composition, source, core-level binding energy [eV]
"NiS (R3m, give or take 0.2, for the 2p3/2 line, counted from the Fermi level, by x-ray photoemission, on a mineral sample fractured in vacuum, for S)", lab-measured, 161.7
"NiS (R3m, give or take 0.2, for the 2p3/2 line, counted from the Fermi level, by x-ray photoemission, on a mineral sample fractured in vacuum, for Ni)", lab-measured, 853.1
"BN (P63/mmc, for the 1s line, counted from the valence band's top, by x-ray photoemission, on a film, for B)", lab-measured, 188.27
"Co3Sn2S2 (R-3m, roughly, for the 2p3/2 line, counted from the Fermi level, below 30 K, by x-ray photoelectron spectroscopy, on a single crystal, for S)", lab-measured, 161.8
"GaNi (Pm-3m, give or take 0.3, for the 2p3/2 line, counted from the Fermi level, by x-ray photoemission, on a polycrystal, for Ni)", lab-measured, 853